Energy gap
- TiS₃: 1.07 eV
- Hg₃S₂Cl₂: 2.56 eV